Table 7. Band gap of some solids
Material	Eg (eV)
Ge0.8Si0.2	0.86
LaPd₂Ge₂	0
RhGe₄	0
Li₂GeO₃	6.0
Cr₂Ge₂Te₆	0.6
LiLa₃GeS₇	3.02
Tm(FeGe)₂	0
Cu2ZnSn0.1Ge0.9S4	2.2
Cu2GeS1.8Se1.2	1.43
PtGe₂	0